lithium aluminide
Band gap: 0 eV

Li2Cd3(SeO3)4
Band gap: 4.88 eV

Li3CaMnN3
Band gap: 1.19 eV

lithium barium fluoride
Band gap: 9.8 eV